Values from experiment

formula & method & unit cell \\
\hline
NbFe6Ge6 (P6/mmm) & experiment & a = 5.01 Å, c = 8.013 Å, 13.40 Å³ per atom \\
SnO (P4/nmm) & experiment & a = 3.802 Å, c = 4.836 Å, 17.48 Å³ per atom \\
Cd0.97Bi0.03O (Fm-3m) & experiment & a = 4.691 Å \\
C10H8Cl2MnN2 (Pban, 150 K) & experiment & a = 11.641 Å, b = 11.955 Å, c = 3.678 Å, 11.13 Å³ per atom \\
Na3YBr6 (P21/c) & experiment & a = 7.213 Å, b = 7.699 Å \\
PH12C5SeNO2 (P21/c, 120 K) & experiment & 10.27 Å³ per atom \\
C10H10Br2Cl4N2O2U (C2/m, 293 K) & experiment & 15.11 Å³ per atom \\
Sn2SbSe2I3 (Cmcm) & experiment & b = 14.085 Å \\
Ce15.7Ta0.6Co67.8Cu15.9 (P6/mmm, CaCu5-type hexagonal) & experiment & a = 4.943 Å, c = 4.032 Å \\
Te3Pd13 (Fd-3m) & experiment & a = 12.668 Å, 15.88 Å³ per atom \\
TlGaS2 (C2/c) & experiment & a = 10.299 Å, b = 10.284 Å, c = 15.175 Å \\
PrYbO3 (Pnma, powder) & experiment & a = 5.995 Å, b = 8.368 Å, c = 5.776 Å \\
Al3V0.97Sc0.03 (I4/mmm) & experiment & a = 3.783 Å, c = 8.337 Å \\
Ce2NiB10 (Pbam, powder) & experiment & a = 5.654 Å, b = 11.258 Å, c = 4.196 Å \\
VCuSe2O7 (P21/c) & experiment & 13.36 Å³ per atom \\
Ca3In2As4 (Pnnm) & experiment & a = 6.595 Å \\
LiCrSi2O6 (C2/c, 335 K) & experiment & 10.15 Å³ per atom \\
Sb2S3 (Pnma, powder, 300 K) & experiment & a = 11.311 Å, b = 3.836 Å, c = 11.227 Å \\
CrO2 (P42/mnm) & experiment & a = 4.419 Å, c = 2.912 Å \\
CuO (C2/c, monoclinic tenorite, 300 K) & experiment & a = 4.684 Å, b = 3.423 Å, c = 5.129 Å \\
C10H4CuN4O12U (P-1, 298 K) & experiment & 11.83 Å³ per atom \\
Ag2ZrF2(SeO3)2 (Cmce, 295 K) & experiment & a = 7.364 Å \\
NdBO3 (P-1, 293 K) & experiment & 12.10 Å³ per atom \\
CePd2B2C (I4/mmm) & experiment & a = 3.912 Å, c = 10.277 Å \\
Zr0.97V0.03B2 (P6/mmm) & experiment & a = 3.16 Å \\
CaPH5O6 (Cc, 150 K) & experiment & 9.37 Å³ per atom \\
Ni3Sn (Pm-3m) & experiment & a = 3.735 Å, 13.03 Å³ per atom \\
TbNiAl (P-62m, polycrystal) & experiment & a = 6.999 Å, c = 3.879 Å \\
YSnPd2 (Fm-3m) & experiment & a = 6.702 Å, 18.81 Å³ per atom \\
Sn2Bi2Te5 (P-3m1, powder) & experiment & a = 4.415 Å, c = 17.635 Å \\
Cs2P3 (Fmmm) & experiment & a = 9.438 Å \\
Sr2Ti2Sb2OF2 (I4/mmm) & experiment & c = 20.886 Å \\